Some typical values of the band gap are 1.21 eV for CuIn3Se5, 0 eV for Ir2Lu, 0 eV for EuIr2 and 0 eV for CeIrSn.